[lab-measured] Nd3BWO9 (P63, hexagonal breathing-kagome): magnetic order = antiferromagnetic
[lab-measured] CuFe2Ge2 (Pmma, of the Fe moments, in an incommensurate spin-density wave, at 4 K, by neutron diffraction, on a powder, for Fe): magnetic order = antiferromagnetic
[lab-measured] NdSbTe (P4/nmm, tetragonal ZrSiS-type): magnetic order = antiferromagnetic
[lab-measured] MoO2 (P21/c, from the magnetic susceptibility, on a powder): magnetic order = none